For VC0.5, the band gap is zero.

With a band gap of 8.0 eV, C₆H₆ is an insulator.